The energy gap is 0 eV for Ga5V2, 1.27 eV for Ga2SeTe2, 2.41 eV for Gd4GaSbS9, 1.89 eV for In0.8Ga1.2HgSe4, 0 eV for GaHf2, 2.18 eV for Li3GaP2, 1.87 eV for CuAlGaO4, 4.7 eV for SrGa2O4, 0.8 eV for CdGa4Sb4Te and 2.14 eV for Ga2Sn2S5.